Pd₂SnTm is a metallic conductor, and has no band gap.

Tm has no band gap: it is a metal.

E_g(TmCrO₃) = 3.29 eV.

TmVO₄'s band gap is approximately 3.7 eV.